NaBi (P4/mmm, roughly, between Bi and NaBi, on inserting sodium, by electrochemical cycling, for Na) was studied experimentally, and its electrode voltage equals 0.67 V.

As measured, LiCoPO4 (Pnma, for Li) is found to have an electrode voltage of 4.8 V.